Table 1. Band gap of some solids
Material	Eg (eV)
CeTi2O6	2.7
Ni3TeO6	2.6
K3GeS3(OH)(H2O)	3.7
Ga2O3 (β)	4.85